ScS is a metal (E_g = 0 eV). Another example is BaHf0.54Zr0.46S3, with a bandgap of 1.94 eV. KSbS2 (E_g = 1.67 eV) is a semiconductor. It takes 3.15 eV to lift an electron across the bandgap of Li2CdGeS4.